zirconium ruthenium phosphide (ZrRuP)
Band gap: 0 eV

CeRu₂Si₂
Band gap: 0 eV